| Compound | Gap (eV) |
|---|---|
| Ti0.77Ge0.23O2 | 3.03 |
| CsLa2Ti2NbO10 | 3.85 |
| Fe10Ti10O35 | 2.5 |
| CaLa2Ti3O10 | 3.4 |
| BaTiSe3 | 0.2 |
| Ti2InN | 0 |
| SrTiO3 | 3.2 |
| Ti2CuS4 | 0 |
| TiAs | 0 |
| Ti6Sn5 | 0 |